Experimental results

## Tl2TeBr6 (P4/mnc)
Measured results
unit cell: a = 7.468 Å, c = 10.682 Å, 33.10 Å³ per atom

## MnAsH2O5 (C2/c, 4 K)
Measured results
unit cell: 9.94 Å³ per atom

## Cu2Zn0.2Fe0.8SnS4 (I-42m)
Measured results
unit cell: a = 5.446 Å, c = 10.757 Å

## Ba3CaNb2O9 (P-3m1)
Measured results
unit cell: a = 5.904 Å, c = 7.264 Å

## Zn4B6SeO12 (I-43m, 140 K)
Measured results
unit cell: a = 7.681 Å, 9.85 Å³ per atom

## VCu13Ge3S16 (P-43n, 293 K)
Measured results
unit cell: a = 10.585 Å, 17.97 Å³ per atom

## AgCrS2 (R3m, ceramic, trigonal layered R3m, 300 K)
Measured results
unit cell: a = 3.499 Å, c = 20.549 Å

## SrRh2As2 (P21/c, monoclinic alpha phase, 300 K)
Measured results
unit cell: a = 4.212 Å, b = 11.056 Å, c = 8.43 Å

## NaBaSb (P-62m, 200 K)
Measured results
unit cell: c = 5.034 Å

## Cu2Zn0.97Mn0.03SnS4 (I-4)
Measured results
unit cell: a = 5.431 Å, c = 10.887 Å

## RbErO2 (R-3m)
Measured results
unit cell: a = 3.45 Å, c = 19.4 Å, 16.66 Å³ per atom

## BiIO (P4/nmm, 295 K)
Measured results
unit cell: a = 3.994 Å, c = 9.155 Å, 24.34 Å³ per atom

## BaRuO3 (Pm-3m, powder)
Measured results
unit cell: a = 4.006 Å

## H4NF (P63mc)
Measured results
unit cell: a = 4.436 Å, c = 7.158 Å, 10.17 Å³ per atom

## C11H8Br2 (P-1, 93 K)
Measured results
unit cell: 11.50 Å³ per atom

## C5H2Br2N (P-1, 110 K)
Measured results
unit cell: 15.48 Å³ per atom

## AgNiF3 (Pm-3m, powder)
Measured results
unit cell: a = 3.936 Å

## CoFe2O4 (Fd-3m, powder)
Measured results
unit cell: a = 8.391 Å

## NdSi2Ru (P21/m)
Measured results
unit cell: 18.17 Å³ per atom

## C3H4O2 (P21/c, 298 K)
Measured results
unit cell: 9.22 Å³ per atom

## Pb3Br2O2 (Pnma)
Measured results
unit cell: a = 12.248 Å, b = 5.874 Å, c = 9.81 Å, 25.20 Å³ per atom

## Cs3CeF6 (Fm-3m)
Measured results
unit cell: a = 9.93 Å, 24.48 Å³ per atom

## Cu2Te2Cl0.54Br1.46O5 (P-4, 25 K)
Measured results
unit cell: a = 7.745 Å, c = 6.372 Å

## C12H14Ru (P212121, 100 K)
Measured results
unit cell: a = 5.953 Å, b = 7.958 Å, c = 19.791 Å, 8.68 Å³ per atom

## Tl4Cu3B18O44 (Amm2)
Measured results
unit cell: a = 12.836 Å, b = 24.933 Å, c = 7.482 Å, 17.35 Å³ per atom

## Sr13B6N12H8 (P63/m, hexagonal nitridoborate hydride, 297 K)
Measured results
unit cell: a = 13.672 Å, c = 3.883 Å

## Ti (P6/mmm, 300 K)
Measured results
unit cell: a = 4.62 Å, c = 2.829 Å

## Nd2TeO2 (I4/mmm)
Measured results
unit cell: a = 4.031 Å, c = 12.771 Å

## Gd2Al1.6Ge5.4 (C2/m)
Measured results
unit cell: a = 8.047 Å, b = 8.364 Å, c = 10.572 Å

## Al3FeSiBO9 (Pnma)
Measured results
unit cell: a = 11.095 Å, b = 5.76 Å, c = 10.343 Å, 11.02 Å³ per atom

## LiH3C3SNO3F3 (P21/c, 173 K)
Measured results
unit cell: 12.71 Å³ per atom

## TePbO3 (C2/c)
Measured results
unit cell: 17.79 Å³ per atom